CeRhIn5
Bandgap: 0 eV

InSbMoO6
Bandgap: 2.9 eV

CaAuIn2
Bandgap: 0 eV

In0.82Ga0.18As
Bandgap: 0.54 eV

AgIn5Se8
Bandgap: 1.1 eV

LiIn2CuSe4
Bandgap: 1.5 eV